The conduction band of Ba3GeO lies 0.58 eV above its valence band.

For cobalt orthogermanate (Co2GeO4), Eg = 3.16 eV.

Na2ZnGe2Se6 has a 2.36 eV band gap.

Sr2GeSe4 has a band gap of 2.0 eV.

V11Ge8 is a metal (Eg = 0 eV).

Another example is Hg2GeSe4, with a band gap of approximately 1.17 eV.